Consider hafnium nickel tin, which has a gap of 0.49 eV. Pb0.97Sn0.03Se ($E_g$ = 0.24 eV) is a narrow-gap material. Li2ZnSnSe4's gap is 2.0 eV. ScV6Sn6 is a metallic conductor, and has no gap. Li2SnTeO6 ($E_g$ = 4.0 eV) is a wide-gap material. The gap in CsSn2Br5 amounts to around 3.3 eV.